The conduction band of Mg₂SiO₄ lies approximately 8.7 eV above its valence band.

MgGa₂Se₄ (I-4) has a 2.96 eV forbidden gap.

Mg3Sb1.1Bi0.9 and MgBi₂O₆ have forbidden gaps of 0.24 and 1.8 eV, respectively.

The forbidden gap of MgSiO₃ is around 8.8 eV.

The conduction band of MgO lies 7.8 eV above its valence band.